Table 2. Band-gap energy of some solids
Material	E_g (eV)
barium manganese arsenide	0.86
BaGe7P12	1.6
BaSiN2	4.1
barium metatitanate	3.22